MnC₂(SN)₂ is a wide-gap material. Its band gap is 4.2 eV. MnZnTe₂ is known to have a band gap of about 2.0 eV. For MnAl₆, the band gap is zero. Mg0.457Mn0.543SiN2 is characterized by a band gap of 3.6 eV. How wide is the band gap in MnSb₂Se₄? It's around 0.31 eV. For manganese selenophosphate, the band gap is 2.27 eV.